The gap in hafnium(IV) oxide amounts to about 5.8 eV. Take the gap of neodymium indium oxide to be 4.13 eV.